| Material | Forbidden gap (eV) |
|---|---|
| V5Al8 | 0 |
| Pb2V3Se5O18 | 3.14 |
| Ti0.9375V0.0625O2 | 2.91 |
| sodium tetrathiovanadate | 2.1 |
| cerium(III) vanadate | 1.8 |
| manganese(II) metavanadate (MnV2O6) | 1.31 |
| Ba3(VO4)2 | 3.8 |
| vanadyl molybdate | 1.6 |
| vanadium oxymonochloride (VOCl) | 2.0 |
| V3Sb | 0 |